| Crystal | Forbidden gap (eV) |
|---|---|
| CsBa2SnS4Cl | 2.6 |
| BaBiBS4 | 2.34 |
| Ba4SiSb2Se11 | 1.43 |
| Ba3N | 0 |